Some typical values of the band-gap energy are 2.58 eV for Ba₃Sc₂Ag₂Se₂O₅ and 1.25 eV for Ag₂BiO₃.